The bandgap of La3AsS5Br2 is approximately 2.83 eV.

The valence and conduction bands of Ga2S3 are separated by 2.84 eV.

With a bandgap of 0.7 eV, PdS2 is a semiconductor.

Consider Na2In2SiS6, which has a bandgap of 3.27 eV.

Consider OsAsS, which has a bandgap of 1.3 eV.

Another example is Hg4BiS2Cl5, with a bandgap of 2.52 eV.